Ba2MgMoO6
Energy gap: 2.7 eV

Sr2Sb2Se3O2
Energy gap: 1.72 eV

Gd2SeO2
Energy gap: 3.6 eV

LaNbO4
Energy gap: 4.35 eV

AgNbO3
Energy gap: 2.8 eV

Zn2InGaO5
Energy gap: 3.23 eV